Measured properties

- C26H16 (P-1, lowest singlet exciton): optical gap (measured) 1.4 eV
- Rb2LiVO4 (Cmc21, at an unstated temperature, by diffuse reflectance, on a polycrystalline sample): optical gap (measured) 3.8 eV
- Sr2YTaO6 (P21/c, at room temperature, from the onset of optical absorption): optical gap (measured) 4.7 eV
- Rb2SnBr5.5I0.5 (Fm-3m, diffuse reflectance): optical gap (measured) 2.29 eV
- MoSe2 (P63/mmc, monolayer, photoluminescence, 300 K): optical gap (measured) 1.55 eV
- CrI3 (R-3, film, 1 layer, differential reflectance): optical gap (measured) 1.5 eV
- Y0.796Sc0.199Eu0.005PO4 (I41/amd, extrapolated onset of VUV luminescence excitation spectrum, 300 K): optical gap (measured) 6.73 eV
- WSe2 (P63/mmc, few layer, 3 layers, 2H, photoluminescence): optical gap (measured) 1.45 eV
- Li2SrSnS4 (I-42m, at an unstated temperature, from the absorption edge): optical gap (measured) 3.1 eV
- NH4Be2BO3F2 (R32, UV absorption edge): optical gap (measured) 8.12 eV
- WS2 (R3m, nanostructure, 1 layer, photoluminescence, 295 K): optical gap (measured) 2.0 eV
- CaTe (Fm-3m): optical gap (measured) 4.1 eV
- K3La0.99Ce0.01P2O8 (P21/m, host exciton peak in synchrotron VUV luminescence excitation, 11 K): optical gap (measured) 7.9 eV
- Cs2SnI5Br (Fm-3m, UV-vis-NIR absorption edge): optical gap (measured) 1.38 eV
- K2TeBr6 (P21/c, optical): optical gap (measured) 2.17 eV
- Gd1.99Eu0.01SO2 (P-3m1, host exciton peak in room-temperature photoluminescence excitation): optical gap (measured) 4.66 eV
- C16H8Cl2N2O2 (P21/c, film, 20 nm, UV-vis absorption): optical gap (measured) 1.72 eV
- YbCeS3 (Pnma, roughly, at an unstated temperature, by diffuse reflectance): optical gap (measured) 1.3 eV
- C18H12 (C2/c, transmission EELS, 20 K): optical gap (measured) 3.3 eV
- Tl2Hg3S4 (C2/c, at an unstated temperature): optical gap (measured) 2.05 eV
- CrSBr (Pmmn, film, 7 layers, micro-photoluminescence, 4 K): optical gap (measured) 1.32 eV
- WSe2 (P-6m2, film, 1 layer, photoluminescence): optical gap (measured) 1.67 eV
- CsI (Pm-3m, three-photon spectroscopy, 9 K): optical gap (measured) 5.88 eV
- Ti0.91Ta0.09O2 (I41/amd, film, spectroscopic ellipsometry): optical gap (measured) 3.53 eV